For Cs2SnCl2.97Br3.03, Eg = 3.59 eV.

The energy gap of cesium sodium bismuth chloride is 3.42 eV.

Cs2Au2I6 is a semiconductor whose energy gap is 1.31 eV.

Another example is CsCa2Nb3O10, with an energy gap of around 3.65 eV.

Cs2SnBr4.25Cl1.75 is characterized by an energy gap of approximately 3.33 eV.

How wide is the energy gap in CsHfCuS3? It's 1.7 eV.

What is the energy gap of CsLa2Ti2NbO10? It is approximately 3.85 eV.

Cs2SnCl5.77Br0.23 has an energy gap of approximately 4.63 eV.

The energy gap in CsSn2Br5 amounts to 3.3 eV.

Cesium iodate (CsIO3) is a wide-gap material whose energy gap is 4.2 eV.